Measured properties

[measured] Al2NpPd5 (I4/mmm, in the basal plane, from the magnetic susceptibility): effective paramagnetic moment = 3.22 μB